K2Ti6O13 has a wider bandgap (3.5 eV) than BaTi2O5 (3.4 eV). The accepted value for the bandgap of Li2Nd2Ti3O10 is 3.65 eV. How wide is the bandgap in Cs2TiAg2S4? It's approximately 2.44 eV. Ti2Nb has a bandgap of 0 eV. It is a metal. La4Ti3O12 has a bandgap of around 3.9 eV.